The forbidden gap is 1.2 eV in BiMn2O5, against 0.92 eV in Ba2TbBiO6.

Take the forbidden gap of Ca6Sb0.94Bi1.06N2 to be around 1.1 eV.

Caesium bismuth bromide (Cs3Bi2Br9)'s forbidden gap is 2.54 eV.

Another example is Bi2O3 (α), with a forbidden gap of around 2.85 eV.

CaBi3 is metallic, so its forbidden gap is 0 eV.